Ba2In2Si3O10S possesses a bandgap of approximately 4.64 eV.

Ir6In32S21 is a semiconductor with a bandgap of 1.48 eV.

CuIr2S4 and Cd2GaAgS4 have bandgaps of 0.15 and 2.28 eV, respectively.